Ni₃Bi₂S₂ is metallic, so its band gap is 0 eV. CuInS0.4Se1.6's band gap is 0.99 eV. Gallium(II) sulfide (GaS) is characterized by a band gap of around 2.5 eV. For NaMo₆S₈, the band gap is zero.